Li2O2 (P63/mmc, powder): Nearest O-O (peroxide) distance in P63/mmc Li2O2 compressed to 63 GPa, shortened from 1.56 A at ambient pressure by measurement -> value 1.48 A
CuWO4 (P-1, powder, pressure; setting, 295 K): Lattice constant c of triclinic CuWO4 compressed to 0.7 GPa (4.884 A at ambient pressure; setting with a about 4.7, b about 5.8 and c about 4.9 A) by measurement -> value 4.876 A
La2Mn3Cu9P7 (P-6, 173 K): Mn-As bond length at the pnictogen site with 3 Cu and 6 Mn neighbours when all P is replaced by As (end member La2Mn3Cu9As7, not a dilute dopant), at 173 K; longer than the 2.6816 A Mn-P bond at that site in La2Mn3Cu9P7 by measurement -> value 2.7646 A
CaO (Fm-3m, powder, 295 K): Cd-O nearest-neighbour bond length in rock-salt CaO with 80% of the Ca replaced by Cd, at room temperature by measurement -> value 2.355 A
Ba(FeAs)2 (I4/mmm, powder, 4 K): Lattice constant c of tetragonal BaFe2As2 under a pressure of about 6 GPa at 4 K (the value itself, not a change; the zero-pressure c is 13.058 A at 150 K) by measurement -> value 12.576 A
CuGeO3 (Pmma, powder, 78 K): Ni–O bond length to the four equatorial oxygens for Ni on the Cu site at 6% Ni, longer than the host's Cu–O bond of 1.942 Å by measurement -> value 1.98 A
InN (P63mc, film): Mean Ga-N nearest-neighbour bond length with 76% of the In in InN replaced by Ga (uncertainty 0.02 A; the In-N bond of pure InN is 2.15 A) by measurement -> value 1.95 A
InTe (Fm-3m): Cubic lattice constant (one formula unit per cell) of the CsCl-type (Pm-3m) phase that rocksalt InTe turns into on compression. It is the compressed high-pressure phase, not a zero-pressure value; the database record does not state the pressure by measurement -> value 3.61 A